Ca₃GeO has a 0.8 eV band gap. With a band gap of 6.05 eV, Na₂Ca₂(CO₃)₃ is an insulator. It takes around 0.46 eV to lift an electron across the band gap of Ca₂Pb. CaPd₂Ge₂ is a metal, with no band gap. What is the band gap of Ca₂Ge₇O₁₆? It is 5.5 eV. The valence and conduction bands of Ca₂BN₂Cl are separated by approximately 3.99 eV.